RhSe3
Gap: 0.7 eV

PrMo6Se8
Gap: 0 eV

triiron tetraselenide
Gap: 0 eV

SrZnSnSe4
Gap: 2.14 eV